Ba0.42Sr0.58Si2 is a semiconductor. Its band gap is around 1.17 eV.

For Sr2GaO3CuSe, E_g = 1.86 eV.